CdDy2S4 has a wider band gap (2.5 eV) than PbS0.5Se0.5 (0.33 eV).

HgGaInS4 has a band gap of around 2.41 eV.

The conduction band of CuBiSCl2 lies approximately 1.44 eV above its valence band.

Y4Si3S12 is characterized by a band gap of about 2.5 eV.

ZrSnS3 possesses a band gap of 1.16 eV.